Band-gap energy
- NbRe: 0 eV
- Nb2GeC: 0 eV
- ScNb(PbO3)2: 3.2 eV
- EuNbO4: 4.73 eV
- BaNb2P2O11: 3.55 eV
- Ba3LaNb3O12: 4.07 eV